The accepted value for the bandgap of Tl3Bi3(PS4)4 is about 1.88 eV. Consider Mg2SnS4, which has a bandgap of 2.05 eV. Ag3CuS2 is known to have a bandgap of about 1.05 eV. Rb2Sn4S9 has a bandgap of approximately 2.56 eV.